The gap in Tl₂S amounts to about 1.2 eV. Take the gap of Tl₂GeS₃ to be about 2.3 eV. For TlInGe₂Se₆, the gap is 2.38 eV. The gap of TlDyP₂Se₆ is around 2.03 eV.